Gap
- Ga0.878In0.122As0.113Sb0.887: 0.58 eV
- GaTe0.65Se0.35: 1.8 eV
- CsGaSnS4: 3.02 eV
- GaAs0.2Sb0.8: 0.68 eV
- Ga2.5As1.5Se1.5: 1.6 eV
- Cu0.675Ga0.62Ge0.365S2: 2.24 eV
- Dy4GaSbS9: 2.58 eV
- GaSe: 2.05 eV
- Ir2Ga9: 0 eV
- In0.4Ga1.6HgSe4: 1.99 eV